CdTl2SnSe4 possesses a bandgap of around 1.39 eV. How wide is the bandgap in PbTe0.45Se0.35S0.2? It's about 0.34 eV.